Cu₃Al₂ is a metal (Eg = 0 eV).

Dicopper selenide (Cu₂Se) and CuNbO₃ (monoclinic) have bandgaps of 1.2 and 2.0 eV, respectively.

The bandgap in KHfCuS₃ amounts to 1.7 eV.